GaS0.37Se0.63 possesses a bandgap of around 2.24 eV. The conduction band of barium monosulfide lies 3.8 eV above its valence band. Na0.75Cu0.25In5S8 is a semiconductor. Its bandgap is approximately 1.85 eV. Boron thiophosphate (BPS₄) is characterized by a bandgap of 3.3 eV.